Bandgap
- Nb5Ge3: 0 eV
- Nb2AlC: 0 eV